What is the band gap of RuBe2? It has none, as it is a metal. PrRu4As12 has no band gap: it is a metal. NbRuB is a metal, with no band gap. RuTi is a metal (E_g = 0 eV). RuAs2 is a semiconductor. Its band gap is about 0.8 eV. Sn7Ru3 has no band gap: it is a metal. ScRuSi is a metallic conductor, and has no band gap. The accepted value for the band gap of RuP4 is about 0.38 eV. What is the band gap of NbRu3? It has none, as it is a metal. The accepted value for the band gap of Ru2Ge3 (high-temperature) is 0.34 eV.